| Crystal | Band gap (eV) |
|---|---|
| Sr₂GeGa₂S₆O | 3.15 |
| Cs₂HgGe₃S₈ | 3.27 |